formula & method & unit cell \\
\hline
Ca0.1Sr0.9TiGeO5 (P21/c, 298 K) & experiment & c = 7.213 Å \\
Y3ReB7 (Cmcm) & experiment & a = 3.537 Å, b = 15.859 Å, c = 9.396 Å, 11.98 Å³ per atom \\
HoN (Fm-3m, powder) & experiment & a = 4.865 Å \\
ThSb2 (P4/nmm) & experiment & a = 4.353 Å, c = 9.172 Å, 28.97 Å³ per atom \\
CaCuSi4O10 (P4/ncc, 298 K) & experiment & a = 7.299 Å, c = 15.127 Å, 12.59 Å³ per atom \\
LuPdSb (F-43m, polycrystal) & experiment & a = 6.452 Å \\
YZnCuP2 (P-3m1) & experiment & c = 6.523 Å \\
Zr3In (Pm-3m) & experiment & a = 4.46 Å, 22.18 Å³ per atom \\
AgTaF6 (P42/mcm) & experiment & c = 9.605 Å \\
Nd2MgTiO6 (P21/c, powder, 295 K) & experiment & b = 5.587 Å \\
Mn3NiN (Pm-3m, powder, 295 K) & experiment & a = 3.881 Å \\
Cu0.65Ga0.615Ge0.375S2 (I-42d) & experiment & a = 5.324 Å, c = 10.184 Å \\
RbCa2Nb3O10 (P4/mmm, 298 K) & experiment & a = 3.859 Å, c = 14.911 Å, 13.88 Å³ per atom \\
EuGeAu (Imm2) & experiment & a = 4.601 Å, b = 7.371 Å, c = 7.881 Å, 22.27 Å³ per atom \\
TiH16C4N2Cl6 (Pnnm) & experiment & a = 7.22 Å, b = 14.284 Å, c = 7.033 Å, 12.51 Å³ per atom \\
Lu3Mn3Ga2Si (P-62m) & experiment & a = 6.838 Å, c = 4.173 Å, 18.78 Å³ per atom \\